Table 8. Forbidden gap of some solids
Material	$E_g$ (eV)
Bi₄O₇	1.82
Mn(BiTe₂)₂	0.17
Bi(SbTe₂)₃	0.17
BaBiTe₃	0.26